Table 2. Gap of some solids
Material	Eg (eV)
Y6Ge2.5S14	1.71
K2Ag2Sn2S6	2.43
Cu0.635Ga0.62Ge0.375S2	2.29
HfS1.6Se0.4	1.73